CuWO4 (P-1, powder, pressure; setting, 295 K): Lattice constant a of triclinic CuWO4 compressed to 0.7 GPa (4.709 A at ambient pressure; setting with a about 4.7, b about 5.8 and c about 4.9 A) by measurement -> value 4.695 A